Experimental results

Experiment gives Al2(FeSi)3 (P-1, polycrystal, 98% dense) a unit cell of a = 4.618 Å, b = 6.325 Å, c = 7.481 Å.
Experiment gives Fe2SiO4 (Pnma, powder, 300 K) a unit cell of b = 6.091 Å.
Experiment gives DyAl2 (Fd-3m, powder) a unit cell of a = 7.835 Å.
Experiment gives HoNbO4 (C2/c, powder, fergusonite, monoclinic, 300 K) a unit cell of b = 10.954 Å.
Experiment gives Cs3SbSe3 (P213) a unit cell of a = 10.592 Å, 42.44 Å³ per atom.
Experiments find that Rb2MnF6 (Fm-3m, powder) has a unit cell of a = 8.476 Å.
Experiments find that C8H6N2O2S4 (P-1, 298 K) has a unit cell of a = 4.733 Å, b = 5.627 Å, c = 10.879 Å.
Experiment gives CeH3C3O6 (R3m, 296 K) a unit cell of a = 10.706 Å, c = 4.12 Å, 10.49 Å³ per atom.
Experiments find that Sn2SbS1.8Se0.2I3 (Cmcm) has a unit cell of a = 4.278 Å, b = 14.077 Å, c = 16.519 Å.
Experiments find that VNbTaTiRe (Im-3m) has a unit cell of a = 3.187 Å.
Experiment gives Nd3MnBi5 (P63/mcm, 193 K) a unit cell of a = 9.544 Å, c = 6.409 Å.
Experiments find that Sc2Te3O9 (P21/c, 298 K) has a unit cell of 14.97 Å³ per atom.
Experiments find that Na3Zn4As3H12O19 (R3c, 298 K) has a unit cell of a = 10.949 Å, c = 26.71 Å, 11.27 Å³ per atom.
Experiment gives H5C2Cl3O (Pca21, 185 K) a unit cell of a = 18.21 Å, b = 7.692 Å, c = 4.661 Å, 14.84 Å³ per atom.
Experiments find that Cs2IrCl6 (Fm-3m) has a unit cell of a = 10.212 Å.
Experiment gives C7H8S (P21/c, 150 K) a unit cell of b = 14.853 Å.